Q: What unit cell has been measured for LuNiBi (F-43m, polycrystal)?
A: a = 6.33 Å.

Q: What unit cell has been measured for K2Na4Co2O5 (P42/mnm)?
A: a = 6.34 Å, c = 10.3 Å.

Task: give the experimental result for ThGeO4 (I41/amd, powder).
Answer: unit cell a = 7.24 Å, c = 6.53 Å

Q: What unit cell has been measured for Nd26Ru8In9 (P4/mbm, polycrystal)?
A: a = 12.15 Å.

Q: What unit cell has been measured for CuAgO2 (C2/m, powder)?
A: a = 6.06 Å, b = 2.8 Å, c = 5.86 Å.

Task: give the experimental result for YbNi5 (P6/mmm).
Answer: unit cell a = 4.84 Å, c = 3.96 Å

Task: give the experimental result for Sr2Bi2O5 (Pnma, powder).
Answer: unit cell b = 6.17 Å

Q: What unit cell has been measured for H5C4SN3 (P-1, 113 K)?
A: 10.8 Å³ per atom.

Q: What unit cell has been measured for BaNa2V2CuO8 (C2/c)?
A: 13.4 Å³ per atom.

Q: What unit cell has been measured for KGaAs2O7 (P-1, 293 K)?
A: 13.8 Å³ per atom.

Task: give the experimental result for ZnPH7C5NO4 (P21/c, 293 K).
Answer: unit cell 10.7 Å³ per atom

Task: give the experimental result for YVO4 (I41/amd, powder).
Answer: unit cell a = 7.1 Å, c = 6.28 Å

Task: give the experimental result for Hg3AsClO4 (P213).
Answer: unit cell a = 8.4 Å

Task: give the experimental result for RhC3O3 (P21/c).
Answer: unit cell 16.6 Å³ per atom

Q: What unit cell has been measured for Ba0.5Sr0.5Ti0.4Zr0.6O3 (Pm-3m)?
A: a = 4.08 Å.

Task: give the experimental result for CdH4C4N10 (Pbcn, 296 K).
Answer: unit cell a = 7.91 Å, b = 10.83 Å, c = 9.5 Å, 10.7 Å³ per atom

Q: What unit cell has been measured for Sr2H6C4O4F (C2, 298 K)?
A: 12.5 Å³ per atom.

Q: What unit cell has been measured for Cd0.5Cu0.5Ga2O4 (Fd-3m)?
A: a = 8.48 Å.

Q: What unit cell has been measured for MgYb2Se4 (Fd-3m, powder, normal spinel)?
A: a = 11.46 Å.

Q: What unit cell has been measured for Al0.89B2 (P6/mmm, 300 K)?
A: a = 3.01 Å, c = 3.25 Å.

Q: What unit cell has been measured for ZrGa (I41/amd)?
A: a = 3.87 Å, c = 20.56 Å, 19.2 Å³ per atom.

Q: What unit cell has been measured for NaFe2P2H5O11 (P21/c, 295 K)?
A: 10.8 Å³ per atom.

Task: give the experimental result for NdMg5Ni (Cmcm, 293 K).
Answer: unit cell a = 4.48 Å, b = 9.98 Å, c = 13.79 Å, 22.0 Å³ per atom

Q: What unit cell has been measured for CoSiO3 (Pbca)?
A: a = 5.2 Å, b = 18.3 Å, c = 8.92 Å, 10.6 Å³ per atom.